C8H19NOZn (P-1, 100 K) was studied experimentally, and its unit cell equals 8.84 Å³ per atom.

RbAlH8N4 (P4/n) was studied experimentally, and its unit cell equals a = 7.406 Å, c = 5.386 Å, 10.55 Å³ per atom.

As measured, Co0.333Ni0.667 (Fm-3m) is found to have a unit cell of a = 3.536 Å.

La2Ti3Ag2O10 (I4/mmm) was studied experimentally, and its unit cell equals a = 3.825 Å, c = 28.884 Å, 12.43 Å³ per atom.

As measured, YbAl2Ni (Cmcm, 293 K) is found to have a unit cell of a = 4.04 Å, b = 9.889 Å, c = 6.824 Å, 17.04 Å³ per atom.

As measured, Sr2ZnWO6 (P21/c, powder) is found to have a unit cell of b = 5.636 Å.

As measured, MnH8Cl2O4 (P21/c, 293 K) is found to have a unit cell of 10.82 Å³ per atom.

C4H10Zn (I41md, 100 K) was studied experimentally, and its unit cell equals a = 9.893 Å, c = 5.3 Å.